Gd3.053Ga4.947O12 (Ia-3d) was studied experimentally, and its unit cell equals a = 12.39 Å. LaSn1.5Pb1.5 (Pm-3m) was studied experimentally, and its unit cell equals a = 4.84 Å. Rb3As (P63/mmc, powder) was studied experimentally, and its unit cell equals a = 6.05 Å, c = 10.73 Å. Ba3Gd2P4S16 (Pbcn, 293 K) was studied experimentally, and its unit cell equals a = 19.13 Å, b = 10.28 Å, c = 12.65 Å, 24.9 Å³ per atom.